Potassium trifluoronickelate's band gap is 6.2 eV.

Another example is copper tetracyanonickelate (CuNi(CN)4), with a band gap of about 2.7 eV.

Ni3Th7 is a metal (E_g = 0 eV).

YbNi2 has no band gap: it is a metal.